For GeTe, the gap is 0.7 eV. For Ga2Se0.6Te2.4, the gap is 1.2 eV. The valence and conduction bands of Te₂Br are separated by 0.6 eV. Rb₂Te's gap is 3.3 eV. Ba₂YGaTe₅ possesses a gap of 1.08 eV. Another example is Cu₂Ga₄Te₇, with a gap of 1.04 eV.